For tin(IV) selenide (SnSe2), the bandgap is about 1.0 eV. What is the bandgap of SnMo6Se8? It has none, as it is a metal. The accepted value for the bandgap of Sr4V2(Se2O7)3 is 2.66 eV. Eg(barium triselenide (BaSe3)) = 1.6 eV. Li2HgGeSe4 exhibits a bandgap of 2.27 eV. It takes about 1.93 eV to lift an electron across the bandgap of Na2MnGe2Se6. With a bandgap of 1.8 eV, europium selenide (EuSe) is a semiconductor. The bandgap of YSeBO2 is approximately 3.45 eV. It takes 1.71 eV to lift an electron across the bandgap of K2ZnSn2Se6. K2Cd(SeO3)2 possesses a bandgap of 4.77 eV.